C₂₂H₁₈NPCuI is a semiconductor. Its energy gap is about 2.3 eV.

What is the energy gap of AgIO₃? It is 3.4 eV.

Cs₂Sn₂Br₃I₃ is a semiconductor whose energy gap is 1.56 eV.

GeI₂ (E_g = 2.59 eV) is a semiconductor.

The energy gap of Pb0.9Cd0.1I2 is 2.4 eV.

With an energy gap of 0.69 eV, Te₂I is a semiconductor.

Rb₂Au₂I₆ is characterized by an energy gap of about 1.11 eV.

It takes 4.2 eV to lift an electron across the energy gap of LuI₃.

SnI₂ exhibits an energy gap of around 2.4 eV.

E_g(Li₆PS₅I) = 3.91 eV.